Reported measurements

Task: give the experimental result for SnH9C4Cl3 (P21/m, 203 K).
Answer: unit cell 13.5 Å³ per atom

Task: give the experimental result for Mg3Si4O10(OH)2 (P-1, powder, triclinic talc, 300 K).
Answer: unit cell a = 5.29 Å, c = 9.46 Å

Task: give the experimental result for Mn0.97Pd0.03CoGe (P63/mmc, 295 K).
Answer: unit cell a = 4.07 Å, c = 5.28 Å

Q: What unit cell has been measured for FeS (P4/nmm, 298 K)?
A: a = 3.68 Å, c = 5.03 Å, 17.0 Å³ per atom.

Q: What unit cell has been measured for La0.15Ba0.85TiO3 (Pm-3m)?
A: a = 3.98 Å.

Q: What unit cell has been measured for ScBiPd (F-43m, powder)?
A: a = 6.43 Å.

Task: give the experimental result for Na2Nb4O11 (Cc, 300 K).
Answer: unit cell 12.0 Å³ per atom

Q: What unit cell has been measured for La3Ni2O7 (Cmmm, alternating single-layer/trilayer (1313), 100 K)?
A: a = 5.43 Å, b = 5.45 Å, c = 20.3 Å.